It takes around 1.58 eV to lift an electron across the bandgap of Cd0.877Zn0.123Te. Cadmium pyrotantalate (Cd₂Ta₂O₇) is known to have a bandgap of about 3.35 eV. What is the bandgap of BaCdGeSe₄? It is 1.77 eV. It takes 6.4 eV to lift an electron across the bandgap of cadmium dichloride (CdCl₂). The conduction band of Cd0.245Hg0.755Te lies 0.14 eV above its valence band. What is the bandgap of cadmium antimonide? It is 0.45 eV.